LaBrC is metallic, so its band gap is 0 eV.

SbSBr is characterized by a band gap of 2.22 eV.

The band gap in BaBrF amounts to 8.3 eV.

The valence and conduction bands of Cs2AgSbBr6 are separated by 1.64 eV.